Consider In0.8Ga1.2HgSe4, which has a band gap of 1.89 eV.

Zn2In2S5 is characterized by a band gap of 2.62 eV.

KInSnS4 ($E_g$ = 2.3 eV) is a semiconductor.

For AgInTe2, the band gap is 0.96 eV.

How wide is the band gap in Ga0.5In0.5As? It's 0.72 eV.

Ir6In32S21 is a semiconductor whose band gap is 1.48 eV.